Table 2. Gap of some solids
Material	Eg (eV)
SrZnSiSe4	1.93
Li2SrTa2O7	3.9
Sr0.95Ti0.95Cu0.05O3	3.27
Sr2SiS4	4.35
Ba0.4Sr0.6Nb2O6	3.35
Sr2FeMoO6	0